## Ga2O3 (C2/m, film): Activation energy of the shallow donor in Ge-doped beta-Ga2O3 (depth of its level below the conduction band edge), at a donor concentration of 4.98e17 cm-3
Measured results
value: 19 meV

## BiI (C2/m): Bulk band gap of high-temperature beta-Bi4I4 (C2/m, single-layer stacking, above 305 K) at the M-bar point of (001), about 100 meV; low-temperature alpha-Bi4I4 (C2/m, double-layer stacking) has about 85 meV in the same study, so the gap widens by about 15 meV from alpha to beta (phases measured at different temperatures)
Measured results
value: 100 meV

## Te (P3121): Binding energy of a hole to the shallow acceptor in Sb-doped Te (level above the valence band edge), found in magnetic fields up to 90 kOe at liquid-helium temperature
Measured results
value: 1.4 meV

## ZnTe (F-43m, 5 K): Ionisation energy of the substitutional Ag acceptor on the Zn site in ZnTe: the level lies this far above the valence-band maximum (dilute doping, 5 K)
Measured results
value: 122.18 meV